Ti3Sb is metallic, so its band gap is 0 eV. Co(SbO3)2 has a 1.82 eV band gap.